| compound | unit cell, experimental |
|---|---|
| RhAs3 (Im-3) | a = 8.443 Å |